Table 3. Bandgap of some solids
Material	$E_g$ (eV)
Cs2NaBiCl6	3.42
BaBiSe3	0.9
Bi4O5I2	2.18
BiS2	1.1
Cs3Bi1.34Sb0.66Br9	2.49
CsPb2Cl3.57Br1.43	4.1
CsSn2Br5	3.3
HgBr2	3.6
RbGeBr3	2.74
AsSBr	2.5